Measured properties

compound	work function (experimental) [eV]
NaFeAs (P4/nmm, surface, (001) face)	2.451
Nb (Im-3m, (100) face)	3.97
K (Im-3m, film, 26.3 nm, 293 K)	2.26
SnS (Pnma, film, (100) face, layered SnS)	4.41
Al (Fm-3m, (100) face)	4.2
LaB6 (Pm-3m, (321) face, 300 K)	3.02
W (Im-3m, (210) face)	4.38
Te2Mo (P63/mmc, film, 64.1 nm)	4.59
ZrS1.5Se0.5 (P-3m1, (001) face)	5.27
LaB5.86 (Pm-3m, (100) face, 300 K)	2.6
MoS2 (P63/mmc, monolayer)	4.35
P0.9958Te0.0042 (Cmce, doped, orthorhombic black phosphorus)	4.21
W (Im-3m, surface, (310) face)	4.6
Ag (Fm-3m, (110) face)	4.14
Te (P3121, ceramic, trigonal)	4.69
C (Fd-3m, surface, (100) face, diamond, (2x1) reconstructed)	5.13
Fe (Im-3m, film, bcc)	4.9
NiO (Fm-3m, film, rock salt)	5.17
Fe3O4 (Fd-3m, surface, (100) face, inverse spinel)	5.2
Cs2TiBr6 (Fm-3m)	3.92
Ni (Fm-3m, (100) face)	5.22
Pt (Fm-3m, (100) face)	5.9
Bi2Te3 (R-3m)	5.3
Bi (R-3m, (111) face)	4.23
Ru (P63/mmc, (0001) face)	5.51
Cu (Fm-3m, surface, fcc)	4.44
Na (Im-3m, nanostructure, 273 K)	2.762
Na (Im-3m, film, 2.57 nm, 80 K)	2.44
MoS2 (P63/mmc, monolayer, monolayer 2H)	5.1
Cu (Fm-3m, surface, (111) face, fcc)	4.95
Ni (Fm-3m, (111) face)	5.42
WSe2 (P63/mmc, film, (001) face, layered hexagonal, 00.1-textured)	5.08